Laboratory data

- Ce0.114Zr1.886Sb (I4/mmm): unit cell (experimental) a = 4.14 Å, c = 15.87 Å
- K2ZrF6 (C2/c, powder, 295 K): unit cell (experimental) a = 6.57 Å, b = 11.44 Å, c = 6.94 Å
- BiH6C5NCl4 (Cc, 298 K): unit cell (experimental) 15.4 Å³ per atom
- CH5NO2 (Pc, 200 K): unit cell (experimental) a = 3.77 Å, b = 4.67 Å, c = 9.09 Å
- KH5C6O6Cl2 (P21/c, 293 K): unit cell (experimental) 12.2 Å³ per atom
- Li2BaSn (Pmmn, 295 K): unit cell (experimental) a = 7.2 Å, b = 4.93 Å, c = 6.34 Å
- ZrCl3 (P63/mcm, powder): unit cell (experimental) a = 6.38 Å, c = 6.13 Å
- DyFe2.3Al0.7 (P63/mmc): unit cell (experimental) a = 5.18 Å, c = 16.58 Å
- Nd2BiO2 (I4/mmm, powder): unit cell (experimental) a = 3.99 Å
- Na3CoPCO7 (P21/m, 300 K): unit cell (experimental) 11.6 Å³ per atom
- Na2SO4 (Fddd): unit cell (experimental) a = 5.85 Å, b = 9.75 Å, c = 12.29 Å, 12.5 Å³ per atom
- Ba3MgNb2O9 (P-3m1, powder): unit cell (experimental) a = 5.8 Å, c = 7.09 Å
- PuO2 (Fm-3m): unit cell (experimental) a = 5.4 Å, 13.1 Å³ per atom
- DyFe4Cu3O12 (Pn-3, 100 K): unit cell (experimental) a = 7.3 Å, 9.7 Å³ per atom
- CaSO4 (Cmcm): unit cell (experimental) a = 6.99 Å, b = 6.24 Å, c = 7 Å, 12.7 Å³ per atom
- C8H12Ag2CdN16 (P-1, 293 K): unit cell (experimental) 9.7 Å³ per atom
- Fe1.5945Ti0.4055O3 (R-3c): unit cell (experimental) a = 5.05 Å, c = 13.85 Å
- Cu2.7Zn0.3SbS4 (I-42m, nanostructure): unit cell (experimental) a = 5.38 Å, c = 10.71 Å
- Fe1.35Ni0.62Co0.05P0.98 (Pnma): unit cell (experimental) a = 5.73 Å, b = 3.54 Å, c = 6.67 Å
- LiTb5Sn3 (P63/mcm, 293 K): unit cell (experimental) a = 9.01 Å, c = 6.57 Å, 25.7 Å³ per atom
- H14C4Br2N2O (C2/c, 295 K): unit cell (experimental) 9.7 Å³ per atom
- SmMnGe (P4/nmm, powder): unit cell (experimental) c = 7.38 Å
- As4S5 (P21/m): unit cell (experimental) 25.2 Å³ per atom
- C6H8O5N3Cl (P-1, 298 K): unit cell (experimental) 10.7 Å³ per atom